E_g(SrLaCuS₃) = 1.86 eV.

How wide is the bandgap in Sr₂CuO₃? It's around 1.5 eV.